SnPbO3 has a band gap of 2.8 eV. Ba2MgMoO6 exhibits a band gap of about 2.7 eV. Consider ScPO4, which has a band gap of approximately 7.2 eV. It takes approximately 4.85 eV to lift an electron across the band gap of Ga2O3 (β). Consider Co(IO3)2, which has a band gap of 3.7 eV. For CeClO, the band gap is 3.05 eV. $E_g$(SnWO4 (α)) = 1.7 eV. LiLaMgWO6 and Ca2GdSbO6 have band gaps of 3.7 and 4.7 eV, respectively. The band gap of Lu2SO2 is 4.48 eV.